How wide is the band gap in Ag₂Ta₄O₁₁? It's about 3.9 eV. Hg₃TaF₆ is a metal, with no band gap. TaTe₂ is metallic, so its band gap is 0 eV. TaAgSe₂O₇ has a band gap of approximately 3.55 eV. Na₂Ta₄O₁₁ possesses a band gap of approximately 4.3 eV. It takes approximately 1.8 eV to lift an electron across the band gap of BaTaO₂N.